The valence and conduction bands of CuY₃GeS₇ are separated by about 2.12 eV.

How wide is the bandgap in CuGaS1.5Se0.5? It's approximately 2.29 eV.